| Crystal | E_g (eV) |
|---|---|
| gallium(III) antimonide (GaSb) | 0.7 |
| calcium diantimonide | 0 |
| UPdSb | 0 |
| BiSnSbO₆ | 2.83 |
| LaOs₄Sb₁₂ | 0 |
| Rb₄CuSb₂Cl₁₂ | 0.9 |